Cs2Sn2Br3I3 is known to have a bandgap of about 1.56 eV. The bandgap in niobium pentaiodide amounts to 1.0 eV.